| Material | Eg (eV) |
|---|---|
| NiS | 0.15 |
| Li4SnS4 | 3.54 |
| CsBa2GeS4Cl | 3.33 |
| CdIn2S4 | 2.28 |
| ScMo6S8 | 0 |
| Al2S3 | 4.1 |